The bandgap is 1.93 eV for Hg₃Te₂I₂, 2.28 eV for CuH₃C₄IN, 0.1 eV for BiBr0.5I0.5, 2.94 eV for RbPb₂Br₄I, 2.71 eV for InI₃ (P21/c), 3.91 eV for Li₆PS₅I, 2.45 eV for AgBr0.75I0.25, 1.8 eV for Pb₅S₂I₆, 3.0 eV for CuI and 1.49 eV for IrI₃.